Table 6. Energy gap of some solids
Material	E_g (eV)
niobium indium carbide	0
Nb2AlC	0
Cu3NbS3.4Se0.6	2.44
cerium niobate (CeNbO4)	3.25
SbNbO4	3.1
HfNb	0